| Material | Eg (eV) |
|---|---|
| K10Zn4Ge4S17 | 3.34 |
| Sn2SbS2I3 | 1.5 |
| CdIn2S4 | 2.28 |
| Na2SrGeS4 | 3.8 |
| GeS0.79Se0.21 | 1.49 |
| SbI3(S8)3 | 2.52 |